When BiI (C2/m, ARPES) is measured, the band gap is 0.09 eV.
Researchers measured YbTe (Fm-3m, lower end of a quoted experimental range) and found that its band gap is 1.7 eV.
Researchers measured HfSe2 (P-3m1) and found that its band gap is 1.1 eV.
When Ta2O5 (Amm2, powder, diffuse reflectance) is measured, the band gap is 4.0 eV.
When ZnIn2Se3.2Te0.8 (I-42m, film, optical absorption) is measured, the band gap is 1.65 eV.
Researchers measured CuIn0.044Ga0.956Se2 (I-42d, optical absorption) and found that its band gap is 1.71 eV.
When Dy2O3 (Ia-3, optical edge (Prokofiev et al. 1996)) is measured, the band gap is 4.9 eV.
Researchers measured Cd0.6Zn0.4Se (P63mc, hexagonal wurtzite, optical transmission, 300 K) and found that its band gap is 2.2 eV.
Researchers measured Sn0.96Cd0.04O2 (P42/mnm, film, Tauc plot) and found that its band gap is 3.69 eV.
Researchers measured Nd4Se3O4 (Amm2, diffuse reflectance) and found that its band gap is 1.87 eV.
When PbS (Fm-3m, powder, diffuse reflectance) is measured, the band gap is 0.41 eV.
Researchers measured C22F14 (P21/c, film, 10 nm, transport gap from low-energy inverse photoemission onset and published UPS onset) and found that its band gap is 2.5 eV.